Table 8. Bandgap of some solids
Material	$E_g$ (eV)
La₃AsS₅Br₂	2.83
KInSn₂S₆	2.17
Mn₂Ga₂S₅	1.58
cerium(III) sulfide	2.0